It takes 10.3 eV to lift an electron across the band gap of LiYF4.

For LiNb0.75Ta0.25O3, the band gap is 4.1 eV.

Another example is Li2MgSnSe4, with a band gap of 2.62 eV.

What is the band gap of Li2ZnGeSe4? It is 2.5 eV.

Li2SrTa2O7 is a wide-gap material. Its band gap is approximately 3.9 eV.

Li2In2GeS6 has a band gap of around 3.45 eV.

For LiSrAlF6, E_g = 10.4 eV.

The band gap of Li2CdSnSe4 is about 2.2 eV.

Consider Li2SnS3, which has a band gap of around 2.38 eV.

Cu3LiSn2O6 is a semiconductor. Its band gap is 2.2 eV.